How wide is the band gap in Zn0.88Mn0.12Te? It's 2.32 eV.

The band gap of Zn is 0 eV, as it is metallic.